The band gap is 2.55 eV for Ga4SnSe7, 1.4 eV for Cu2Sn0.5Si0.5S3, 0.7 eV for Si0.046Ge0.945Sn0.009, 0.81 eV for Ag2SnSe3, 0 eV for Ni3Sn4 and 0.59 eV for Ge0.914Sn0.086.